- NdH5CS2NO8 (P-1, 293 K): unit cell (measured) 10.55 Å³ per atom
- ThIr5 (P6/mmm): unit cell (measured) a = 5.332 Å, c = 4.268 Å, 17.51 Å³ per atom
- BaZnSbF (P4/nmm, powder, 295 K): unit cell (measured) a = 4.436 Å
- BaB2O4 (R3c, 153 K): unit cell (measured) a = 12.543 Å, c = 12.666 Å, 13.70 Å³ per atom
- PdPbO2 (Imma, powder): unit cell (measured) c = 4.66 Å
- Zn2SiO4 (R-3): unit cell (measured) a = 13.948 Å, c = 9.315 Å, 12.46 Å³ per atom
- Sr2DySbO6 (P21/c, powder): unit cell (measured) b = 5.854 Å
- CoTa2O6 (P42/mnm, powder, trirutile, 300 K): unit cell (measured) a = 4.737 Å, c = 9.176 Å
- Ba0.7Sr0.3MoO4 (I41/a): unit cell (measured) a = 5.51 Å
- LiFePO4 (Pnma, powder, olivine, Pbnm setting, 300 K): unit cell (measured) a = 4.695 Å, b = 10.319 Å, c = 6.003 Å
- Mo3Si (Pm-3n): unit cell (measured) a = 4.89 Å
- Na6Mn(SO4)4 (P21/c, monoclinic vanthoffite type, P2_1/c setting): unit cell (measured) a = 9.713 Å, b = 9.293 Å, c = 8.261 Å
- Mn0.5Co0.5PS3 (C2/m): unit cell (measured) a = 5.991 Å, b = 10.372 Å, c = 6.737 Å
- SnSe1.996Cl0.004 (P-3m1): unit cell (measured) a = 3.811 Å, c = 6.134 Å
- AmB6 (Pm-3m): unit cell (measured) a = 4.124 Å
- La2C3 (I-43d, powder): unit cell (measured) a = 8.815 Å
- V2Cu2O7 (Fdd2): unit cell (measured) a = 8.392 Å, b = 20.676 Å, c = 6.446 Å, 12.71 Å³ per atom
- Ca3AsCl3 (Pm-3m): unit cell (measured) a = 5.76 Å
- CuSn (P63/mmc): unit cell (measured) a = 4.19 Å, c = 5.086 Å, 19.33 Å³ per atom
- NiS (P63mc, 77 K): unit cell (measured) a = 3.446 Å, c = 5.405 Å, 13.89 Å³ per atom
- Ca2PI (R-3m): unit cell (measured) c = 22.19 Å
- Er5Ga3 (P63/mcm): unit cell (measured) a = 8.495 Å, c = 6.389 Å, 24.96 Å³ per atom
- C4H9O5N (P212121, 293 K): unit cell (measured) a = 5.587 Å, b = 9.822 Å, c = 11.813 Å, 8.53 Å³ per atom
- KTa0.81Nb0.19O3 (Pm-3m): unit cell (measured) a = 3.989 Å